Ta (Im-3m): Initial slope da/dx of the cubic lattice constant of bcc Ta(1-x)Zr(x) with Zr atomic fraction x, linear up to about x = 0.2; positive means Zr expands the lattice | experimental | value 0.27 A per unit Zr atomic fraction